Dilithium carbonate exhibits a band gap of 7.5 eV. With a band gap of around 5.06 eV, Na2H3C3N3O4 is an insulator. The band gap of benzene is around 8.0 eV. Zr2SeC is a metal ($E_g$ = 0 eV). How wide is the band gap in cesium hexabromoplatinate(IV)? It's 1.88 eV. CuSe3Br's band gap is 2.0 eV.